Measured properties

BrGdO (P4/nmm) by measurement -> Ce3+ Stokes shift 0.26 eV
GdAlO3 (Pnma) by measurement -> Ce3+ Stokes shift 0.37 eV
SrF2 (Fm-3m) by measurement -> Ce3+ Stokes shift 0.15 eV
Y3Al5O12 (Ia-3d) by measurement -> Ce3+ Stokes shift 0.33 eV